Experimental results

compound, source, value [× 10⁻⁶ per atm]
"Bi (R-3m, polycrystal, 293 K): relative change of a wire's resistance per atmosphere of hydrostatic pressure (positive means that it rises), up to 830 atm at 19 to 20 °C, not corrected for the change of dimensions", experimental, 15